Hafnium(IV) selenide (E_g = 1.13 eV) is a semiconductor. How wide is the forbidden gap in Rb2Cd(SeO3)2? It's approximately 4.75 eV.